For Bi2O3 (α), the band gap is 2.85 eV. CrVO4 is a semiconductor. Its band gap is around 2.6 eV. The valence and conduction bands of BaFe2(PO4)2 are separated by 1.5 eV. Lu2SO2 is a wide-gap material. Its band gap is approximately 4.48 eV.